AgIn5S8 is a semiconductor. Its forbidden gap is 1.8 eV. The conduction band of La2O2SO4 lies 5.3 eV above its valence band. The forbidden gap of PbSnS2 (1.05 eV) is narrower than that of RuS1.96 (1.38 eV). It takes around 1.36 eV to lift an electron across the forbidden gap of RuS1.95. The forbidden gap of LaRu2Si2 is 0 eV, as it is metallic. RuW has a forbidden gap of 0 eV. It is a metal. Consider lithium ruthenate (Li2RuO3), which has a forbidden gap of 0.11 eV. The forbidden gap in ruthenium diantimonide amounts to 0.3 eV. LaRu3Si2 is a metallic conductor, and has no forbidden gap.